The forbidden gap of MnPS3 is around 3.0 eV.

The accepted value for the forbidden gap of LiMgP is 2.43 eV.